Some typical values of the forbidden gap are 3.1 eV for Ba1.724H2.447Cl and 2.46 eV for BaZnGeSe₄.